Band gap
- BaZn(TeO₃)Cl₂: 4.48 eV
- GdBi₂ClO₄: 2.34 eV
- Hg₃Te₂UCl₆: 2.6 eV
- TlHgCl₃: 2.74 eV
- calcium dichloride (CaCl₂): 10.5 eV
- cesium nonachlorodibismuthate (Cs₃Bi₂Cl₉): 3.28 eV
- bismuth chloride oxide: 3.22 eV
- caesium chloride: 8.3 eV
- CsPbBr0.6Cl2.4: 2.79 eV
- Cs3Sb1.48Bi0.52Cl9: 2.83 eV